Measured properties

formula & method & value [eV] \\
\hline
ZnSe (F-43m): Total rise of the band gap from ZnSe (x = 0) to the MgSe end (x = 1) of Zn1-xMgxSe, as the coefficient D of the empirical relation Eg(x) = Eg(ZnSe) + D x - 0.47 x(1-x) eV; positive means Mg widens the gap & experiment & 1.37 \\
CaF2 (Fm-3m): Depth of the ground state of divalent Ce (Ce2+, a dilute impurity on the Ca site, amount not stated) below the CaF2 conduction-band bottom, from the photoconductivity threshold; positive means inside the gap. Quoted from Pedrini et al. (1981); the quoting authors assign it to Ce2+ next to an anion vacancy & experiment & 1.6 \\
SrTiO3 (Pm-3m): approximate depth below the Fermi level of the in-gap photoemission peak attributed to oxygen vacancies, in a crystal reduced until metallic & experiment & 1 \\
GaP (F-43m, film): Bowing parameter of the lowest (indirect) band gap of BxGa1-xP, for B on the Ga site up to x = 0.06; uncertainty 0.2 eV. The sign is as printed and the abstract does not define its convention. The same group reports that the gap falls as B is added, so the negative value appears to mean a gap below the straight line from GaP to BP & experiment & -6.2 \\
GaCuSe2 (I-42d, polycrystal, 295 K): Band-gap bowing parameter b of CuGa1-xInxSe2 over x = 0 to 1, in Eg = (1-x)Eg(CuGaSe2) + x Eg(CuInSe2) - b x(1-x); positive means the gap lies below the straight line & experiment & 0.12946 \\
Si (Fd-3m): Bowing (x^2) coefficient of the low-temperature indirect (X-band) gap of Si1-xGex, Eg = 1.155 - 0.43x + 0.206x^2 eV with x the Ge fraction; positive means the gap sags below a straight line & experiment & 0.206 \\
GaAs (F-43m, film, 12 K): Bowing (x^2 coefficient) of the indirect Gamma-X gap of AlxGa1-xAs, in the fit Eg = 1.988 + 0.207x + 0.055x^2 eV to data for Al fractions 0.38 < x < 0.81; positive means the gap lies below the straight line between the end members & experiment & 0.055 \\
GaN (P63mc, film, (10-10) face): Binding energy of the filled nitrogen dangling-bond surface state on the clean, bare (10-10) surface of thick n-type wurtzite GaN: it lies 3.1 eV below the Fermi level (positive means below), close to the valence band edge. This is a surface level, not a band gap & experiment & 3.1 \\
GaN (P63mc, film): Depth below the conduction band of the shallowest of four electron traps (others at 0.300, 0.410 and 0.600 eV) found in GaN after Er implantation and annealing and absent as grown; not shown to belong to isolated substitutional Er & experiment & 0.188 \\
Sb2Se3 (Pnma, film): Band-gap bowing parameter b of Sb2(S1-xSex)3 over the whole range x = 0 to 1 (positive: the gap lies b·x(1-x) below the straight line between Sb2Se3 and Sb2S3) & experiment & 0.118 \\
BeO (P63mc): Photon energy of the optical absorption band that the neutral oxygen vacancy (F centre, two trapped electrons) adds inside the band gap of BeO; approximate centre of a band split by the crystal field into two polarised singlet components & experiment & 6.5 \\
In2O3 (Ia-3, film): Onset of strong optical absorption (optical gap) of rhombohedral (R-3c) In2O3 at room temperature, 3.16 ± 0.05 eV, lower than the 3.55 ± 0.05 eV measured for cubic Ia-3 in the same study, where the fundamental transition is dipole forbidden & experiment & 3.16 \\
Te2Ir (P-3m1, 6-layer polytype, film, 1 layer, 4.7 K): Gap that opens when IrTe2 is thinned from two layers (metallic) to one layer on bilayer graphene, +/- 0.05 eV. It belongs to the 2x1 Ir-dimerised, charge-ordered reconstruction that this monolayer adopts, not to the undistorted 1T sheet & experiment & 1.02 \\
MgTe (P63mc, film, 300 K): Band gap of MgTe in the zinc-blende structure (instead of wurtzite) at 300 K; the gap itself, not a difference & experiment & 3.5 \\
PbSe (Fm-3m): Approximate energy of the empty indium impurity level in PbSe above the conduction-band bottom (positive means inside the conduction band) at 0.6 at.% In, as the 0.15 eV threshold of band-to-impurity absorption plus the 0.1 eV Fermi energy & experiment & 0.25 \\
In (I4/mmm): Migration enthalpy of a single vacancy in indium metal (barrier to a vacancy jump, positive; self-diffusion activation enthalpy minus vacancy formation enthalpy; uncertainty 0.04 eV) & experiment & 0.27 \\
ZrSe2 (P-3m1, film, 2 layers, 4.5 K): Approximate energy of the in-gap state of a single Zr interstitial (intercalated in the van der Waals gap) in bilayer ZrSe2, relative to the Fermi level, which lies just above the conduction band minimum; negative means below the Fermi level & experiment & -0.5 \\
Ga (Cmce): Highest activation energy among the first-order recovery stages, below 28 K, in which irradiation-made Frenkel pairs (Ga vacancy plus Ga interstitial) anneal out of gallium. It is a barrier to recovery, not a formation energy & experiment & 0.056 \\
GaP (P63mc, nanostructure, 4 K): Photon energy at 4 K of the higher of two donor-acceptor pair emission lines in wurtzite GaP, below the band gap of about 2.19 eV; the authors assign it only tentatively to donor and acceptor levels of residual carbon (about 12 ppm, detected mostly as C2, lattice site not determined) & experiment & 2.115 \\
InCuS2 (I-42d, film, 295 K): Height of the Sn-induced intermediate band above the valence-band maximum of CuInS2 with 2% of the In replaced by Sn, from the extra room-temperature photoluminescence peak (approximate) & experiment & 0.75 \\
SnS2 (P-3m1, 4-layer polytype): Band gap of SnS2 in the 4H polytype (P63mc) instead of the P-3m1 form, from piezoreflectance (the gap itself, not a shift) & experiment & 2.29 \\
AlAs (F-43m, 12 K): Bowing parameter of the indirect Gamma-X gap of AlxGa1-xAs, the x^2 coefficient in the fit Eg = 1.988 + 0.207x + 0.055x^2 eV (x the Al fraction, 0.38 < x < 0.81, 12 K); positive means that the alloy's gap lies below the straight line between the AlAs and GaAs X gaps & experiment & 0.055 \\
KTaO3 (Pm-3m, film, 295 K): Indirect band gap of tetragonal ferroelectric KTaO3 (c-phase, polar along [001], i.e. P4mm), stabilised as a 4-10 nm film by -2.1% biaxial compression on SrTiO3(001), at room temperature; the cubic Pm-3m crystal measured in the same work has 3.55 eV, so the gap is wider in the tetragonal film & experiment & 3.9 \\
InP (F-43m, 300 K): Band gap of In1-xAlxP at its direct-to-indirect crossover, Al fraction x = 0.44, at about 300 K (the largest direct fundamental gap of the alloy, up from 1.34 eV at x = 0) & experiment & 2.33 \\